Laboratory data

Sm2EuBeO5 (P21/c) | lab-measured | unit cell 12.2 Å³ per atom
NaYS2 (R-3m) | lab-measured | unit cell c = 19.87 Å